Measured properties

- Cu2SO5 (C2/m, along a, from the magnetic susceptibility, on a single crystal): Curie-Weiss temperature (experimental) -71 K
- MnWO4 (P2/c, roughly, from the susceptibility above 150 K, on a powder): Curie-Weiss temperature (experimental) -71 K
- KCrS2 (R-3m): Curie-Weiss temperature (experimental) 112 K
- Cr2WO6 (P42/mnm, from the magnetic susceptibility, on a powder): Curie-Weiss temperature (experimental) -191 K
- ZnFe2O4 (Fd-3m, roughly, the lowest of crystals that differ in disorder, from the magnetic susceptibility): Curie-Weiss temperature (experimental) -25 K